- BaTi(BO3)2 (R-3): unit cell (measured) a = 5.026 Å, c = 16.397 Å
- Lu2Mn2O7 (Fd-3m): unit cell (measured) a = 9.827 Å
- GePbO3 (P2/c): unit cell (measured) 15.95 Å³ per atom
- AlN (P63mc, wurtzite): unit cell (measured) a = 3.111 Å
- ZnH12C6N4Cl2O2 (P21/c, 150 K): unit cell (measured) 10.54 Å³ per atom
- AuCl3 (P21/c): unit cell (measured) 26.81 Å³ per atom
- CuReH7C5N2O8 (P21/c, 100 K): unit cell (measured) 11.24 Å³ per atom
- YH18C4N6Cl3O8 (C2/c, 293 K): unit cell (measured) 10.74 Å³ per atom
- CaBe2N2 (I4/mcm): unit cell (measured) a = 5.561 Å, c = 6.88 Å, 10.64 Å³ per atom
- SbClO2F6 (P2/c, 100 K): unit cell (measured) 14.86 Å³ per atom
- CsTlO (C2/m): unit cell (measured) a = 13.83 Å, b = 3.801 Å, c = 6.63 Å
- CoTe(PbO3)2 (R-3, powder, 295 K): unit cell (measured) c = 13.855 Å
- NaV2O5 (Pmmn): unit cell (measured) b = 11.316 Å
- NaAu(SO4)2 (P21/c): unit cell (measured) a = 4.691 Å, b = 8.459 Å
- SiBr4 (P21/c, 271 K): unit cell (measured) a = 10.285 Å, b = 6.763 Å, c = 10.377 Å
- ZnSc2S2.12Se1.88 (Fd-3m): unit cell (measured) a = 10.662 Å
- CaW0.51Mo0.49O4 (I41/a): unit cell (measured) a = 5.234 Å, c = 11.401 Å
- Nd4CdPd (F-43m, powder): unit cell (measured) a = 14.099 Å
- Na2MnFeC6N6O2 (P21/c, 298 K): unit cell (measured) 16.18 Å³ per atom
- H5CSO5F3 (P21/c): unit cell (measured) 11.50 Å³ per atom
- PNCl2 (Pnma): unit cell (measured) a = 14.12 Å, b = 12.99 Å, c = 6.19 Å, 23.65 Å³ per atom
- Ca0.67Cd0.33CO3 (R-3c): unit cell (measured) a = 4.968 Å, c = 16.826 Å
- Mn0.24Pb0.55Bi2.15Te4 (R-3m): unit cell (measured) a = 4.407 Å, c = 41.44 Å
- ErS (Fm-3m, film): unit cell (measured) a = 5.46 Å
- Tb2Co3Al9 (Cmcm, powder): unit cell (measured) b = 7.478 Å
- UVN2 (Pnma): unit cell (measured) a = 5.451 Å, b = 3.185 Å, c = 10.667 Å, 11.57 Å³ per atom
- Y5Ge1.4Sb1.6 (P63/mcm): unit cell (measured) a = 8.626 Å, c = 6.326 Å
- CaCo1.29Ni0.58As2 (I4/mmm): unit cell (measured) a = 4.011 Å, c = 10.138 Å
- H5AuC6N2Cl2O (P21/c, 293 K): unit cell (measured) 13.24 Å³ per atom
- CoH4C4N2Cl2 (Cmmm, 180 K): unit cell (measured) a = 7.104 Å, b = 12.001 Å, c = 3.538 Å, 11.60 Å³ per atom
- BaP3H10C3NO9 (P-1, 293 K): unit cell (measured) 10.11 Å³ per atom
- CdH9C4N3O6 (R-3c, 150 K): unit cell (measured) a = 9.233 Å, c = 19.292 Å, 10.32 Å³ per atom